LaOBiS₂ (Eg = 1.0 eV) is a semiconductor. BiRh is a metal, with no band gap. The band gap in BiPO₄ (P21/c) amounts to approximately 3.85 eV. NaBi(WO₄)₂ has a band gap of about 3.47 eV.